Band gap
- CoTe2: 0 eV
- Mo6Te8: 0 eV
- LaTe: 0 eV
- Pu2TeO2: 0.65 eV